## Ba2CaP4H6O16 (P21/c, 293 K)
Measured results
unit cell: 11.74 Å³ per atom

## Zn3P2S8 (P-4n2)
Measured results
unit cell: a = 7.823 Å, c = 9.053 Å, 21.31 Å³ per atom

## BC2N (F-43m)
Measured results
unit cell: a = 3.595 Å

## B7H13C2N2O13 (P-1, 293 K)
Measured results
unit cell: 8.89 Å³ per atom

## Ba3Si6(NO6)2 (P-3)
Measured results
unit cell: a = 7.522 Å, c = 6.468 Å

## H6C3NClO (P21/c, 173 K)
Measured results
unit cell: 10.09 Å³ per atom

## CaLaGaO4 (Pna21)
Measured results
unit cell: a = 11.808 Å, b = 5.353 Å, c = 6.86 Å, 15.49 Å³ per atom

## Pr4Ni3O10 (P21/c, 298 K)
Measured results
unit cell: b = 5.471 Å